[lab-measured] LiYbSe2 (Fd-3m, cubic pyrochlore): insulator-to-metal transition: value = 68 GPa